Bi2Te1.5Se1.5I0.006 (R-3m, 99.17% dense, load 49.03 N) was studied experimentally, and its Vickers hardness equals 1 GPa.